The bandgap is 2.42 eV for Li2CoSnS4, 3.65 eV for Li2Nd2Ti3O10, 9.4 eV for LiCl, 10.1 eV for Li2B4O7, 8.0 eV for Li2O, 2.3 eV for Li2PtO3, 3.89 eV for Li0.062Ni0.938O, 3.51 eV for Li2Ga2GeS6, 3.97 eV for LiNb0.55Ta0.45O3 and 7.6 eV for LiBr.